Table 7. Band gap of some solids
Material	Eg (eV)
Y2S3	2.58
YSe	0
BaYSi4N7	4.9
YGa2	0